URhIn5 is a metal, with no energy gap.

CeRhSn2 is a metal ($E_g$ = 0 eV).